Laboratory data

Al2O3 (R-3c): Share of implanted Er atoms that sit on displaced free octahedral sites of sapphire (20% are on tetrahedral sites and 10% on random sites) by measurement -> value 70 % of Er atoms